Pd2ZrAl is a metallic conductor, and has no band gap.

AlPO4 is an insulator. Its band gap is about 8.1 eV.

The band gap of UAl3Ni2 is 0 eV, as it is metallic.

CuAlBr2Cl2 is a wide-gap material whose band gap is about 4.39 eV.

Zr3Al is a metallic conductor, and has no band gap.

For Al0.08In1.92Se3, $E_g$ = 1.8 eV.

CeAl4Ni has no band gap: it is a metal.

Y3Sc2Al3O12 is an insulator whose band gap is 6.0 eV.

Al2Y has a band gap of 0 eV. It is a metal.

Y3Al5O12 has a 6.5 eV band gap.